What is the bandgap of Cu4SnS4? It is about 0.92 eV.

The bandgap of copper(II) pyrovanadate is around 2.2 eV.

BiCu is a metallic conductor, and has no bandgap.

The bandgap is 2.0 eV in CuSe3Br, against 1.98 eV in Cu2ZnSn0.3Ge0.7S4.

Barium copper sulfur fluoride (BaCuSF) has a 3.2 eV bandgap.

For Cu2Ga4Te7, $E_g$ = 1.04 eV.

What is the bandgap of Cu3YSe3? It is 0.88 eV.

The bandgap is 2.36 eV in cesium antimony bromide, against 1.5 eV in NaHfCuS3.